The accepted value for the band gap of Cd₃PCl₃ is around 2.7 eV. P₂Pd₃S₈ is a semiconductor. Its band gap is approximately 2.12 eV.